Take the band gap of K2BaP2S6 to be around 4.1 eV. The band gap in CaCd2P2 amounts to 1.58 eV. Eg(IrP2) = 1.1 eV. FeSi4P4 possesses a band gap of 1.18 eV. ScPO4 (Eg = 7.2 eV) is an insulator. The accepted value for the band gap of MgGeP2 is 2.0 eV.